MgTiO3 (R-3): Axial zero-field splitting parameter D (= b2^0, positive as listed) of the high-spin S = 5/2 ground state of the dilute Fe3+ centre assigned to the Ti4+ site in MgTiO3, from EPR by measurement -> value 779 1e-4 cm-1